Experimental results

Measurements on Ba2YCu4O8 (Cmmm, 295 K) yield a unit cell of a = 3.871 Å, b = 27.231 Å, c = 3.84 Å, 13.49 Å³ per atom.
Measurements on AgBiO3 (R-3, powder) yield a unit cell of a = 5.641 Å, c = 16.118 Å.